Tricalcium divanadate exhibits a bandgap of 3.55 eV. CaNi3 has no bandgap: it is a metal. For lutetium sesquicarbide (Lu2C3), the bandgap is zero. The accepted value for the bandgap of Hg(CNO)2 is about 4.4 eV.